Bi₄Ti₃O₁₂
Band gap: 3.1 eV

CrVO₄
Band gap: 2.6 eV

ScCuCa0.01O2
Band gap: 3.91 eV

BaTiO₃
Band gap: 3.22 eV

BiOBr0.125I0.875
Band gap: 1.75 eV

CuScO₂
Band gap: 3.5 eV

Sr₂Sb₂O₇
Band gap: 4.0 eV

BiOI
Band gap: 1.79 eV

LaFe0.5Mo0.5O3
Band gap: 2.03 eV

BaTeO₃ (P21/m)
Band gap: 3.7 eV